Values from experiment

composition & method & unit cell \\
\hline
AgRuF6 (Ia-3) & experiment & a = 9.65 Å \\
MgH8Cl2O12 (C2/m, 348 K) & experiment & 11.0 Å³ per atom \\
ZnH6C2S2O6 (Cc, 295 K) & experiment & 10.6 Å³ per atom \\
Tb3In2Ga3O12 (Ia-3d, powder, 295 K) & experiment & a = 12.63 Å \\